BaSrInO3F's band gap is 4.08 eV.

What is the band gap of BaPrCuS3? It is approximately 2.1 eV.

CeCrB4 is a metal, with no band gap.

Sr2Mg(BO3)2 exhibits a band gap of about 7.21 eV.

BS (Eg = 3.1 eV) is a wide-gap material.

B2O3's band gap is 9.0 eV.